Reported measurements

composition & method & transition pressure [GPa] \\
\hline
SrMoO4 (I41/a, to the monoclinic fergusonite structure, at room temperature, by x-ray diffraction, on a powder) & experiment & 12 \\
CeVO4 (I41/amd, to a monazite-type structure, at room temperature, by x-ray diffraction, on a powder) & experiment & 5.6 \\
MgWO4 (P2/c, to a phase that is tentatively triclinic, by Raman scattering in neon, on a single crystal) & experiment & 26 \\
SmVO4 (I41/amd, to the scheelite type, at room temperature, by synchrotron x-ray diffraction, on a powder) & experiment & 6.7 \\
CsAuBr3 (I4/mmm, roughly, to a phase with single-valent gold) & experiment & 9 \\
YAsO4 (I41/amd, to the scheelite type, at room temperature, by x-ray diffraction under pressure, on a powder of a natural crystal) & experiment & 8 \\
NdVO4 (I41/amd, roughly, to the monazite type, by optical absorption, on a single crystal) & experiment & 6 \\